- VO2 (P42/mnm, powder): Rutile-to-monoclinic (V-V pairing, metal-insulator) transition temperature of oxygen-deficient VO1.95, mean of DSC heating and cooling peaks; lower than the 63.0 °C of stoichiometric VO2.00 in the same study: value (experimental) 53.5 °C
- SrTiO3 (Pm-3m): Ferroelectric ordering (Curie) temperature of SrTiO3 with 30% of the Sr replaced by Pb; cubic and paraelectric above it: value (experimental) 10 °C
- BaTiO3 (Pm-3m): Ferroelectric Curie temperature (cubic paraelectric to tetragonal ferroelectric) of BaTiO3 with no Sr, the x = 0 reference of a Ba1-xSrxTiO3 series: value (experimental) 125 °C
- Zr (P63/mmc): Eutectoid temperature (±6 °C) of Zr-Zn: Zn lowers the temperature at which bcc beta-Zr appears beside hcp alpha-Zr from 863 °C in pure Zr down to this value, where the beta phase holds 13.5 at.% Zn: value (experimental) 718 °C